What is the bandgap of RbTiPO₅? It is approximately 3.35 eV.

Ti0.995Cu0.005O2 is characterized by a bandgap of 3.17 eV.